MgEr2S4 exhibits a band gap of approximately 2.38 eV. For DyOCl, $E_g$ = 5.72 eV. What is the band gap of MgDy2S4? It is approximately 2.38 eV. The valence and conduction bands of Ba2DySbO6 are separated by around 4.52 eV. The conduction band of Dy4GaSbS9 lies 2.58 eV above its valence band. DyMo6S8 is a metal ($E_g$ = 0 eV). CsCdDySe3 has a 2.57 eV band gap. CuInGeSe4 is known to have a band gap of approximately 1.26 eV. Take the band gap of NaHfCuS3 to be about 1.5 eV. LiIn2CuSe4 is characterized by a band gap of 1.5 eV.